Table 7. Band-gap energy of some solids
Material	$E_g$ (eV)
CuH3C4IN	2.28
C24H66N6O3Bi3I17	1.59
Y2C3	0
KC6	0
VC0.5	0
Na2H3C3N3O4	5.06